Some typical values of the band gap are 0 eV for CaIr2, 0 eV for CaAu5, 6.0 eV for CaI2, 3.6 eV for Ca3WO6, 6.0 eV for Ca3Al2Ge3O12, 1.98 eV for Ca2CdP2, 0 eV for Ca3Ir4Ge4, 12.65 eV for LiCaAlF6, 0.17 eV for CaAs3 and 0 eV for Ca3Ir4Ge13.